Some typical values of the energy gap are 3.34 eV for Ba1.25Sr0.75ZnWO6, 3.9 eV for Ca2.5Sr0.5Ti2O7, 2.96 eV for Sr3Ge2O4Se3, 2.88 eV for SrTb2S4, 4.4 eV for SrTa2O6 (orthorhombic) and 3.71 eV for Sr2NiTeO6.